LaIn4Au2 is a metal, with no forbidden gap. TlInS2 is a semiconductor whose forbidden gap is about 2.2 eV. For Ba3In2Ag2Se2O5, the forbidden gap is around 1.44 eV. InGaS3 is a semiconductor with a forbidden gap of around 2.73 eV. Take the forbidden gap of CdAlInS4 to be 3.2 eV. For Li2In2GeS6, the forbidden gap is 3.45 eV. The forbidden gap of UNi2In is 0 eV, as it is metallic. In is metallic, so its forbidden gap is 0 eV. The forbidden gap of In2Cu0.9AgTe4 is 0.89 eV. Al0.28In1.72Se3 is characterized by a forbidden gap of 2.0 eV.